Experimental results

- CaCO3 (R-3c, load 1.96 N): Knoop hardness (experimental) 0.98 GPa